For Mo3Tc, the gap is zero.

It takes about 3.0 eV to lift an electron across the gap of Lu0.5Tb0.5VO4.